K₂Cu₂GeS₄ is characterized by a gap of 2.3 eV.

K₂ZnTe₂ exhibits a gap of approximately 3.0 eV.

KB₃P₂S₁₀ exhibits a gap of 3.49 eV.

The accepted value for the gap of K₃Ta₂S₁₁ is 2.21 eV.

KEuGeS₄ ($E_g$ = 1.71 eV) is a semiconductor.

The gap in potassium tetratitanate amounts to 3.54 eV.

KOs₂O₆ is metallic, so its gap is 0 eV.

K₂HgSnSe₄ ($E_g$ = 2.01 eV) is a semiconductor.

K₂Cd₃Te₄ is a semiconductor whose gap is 2.26 eV.

K₂Ag₂GeSe₄ is characterized by a gap of 2.0 eV.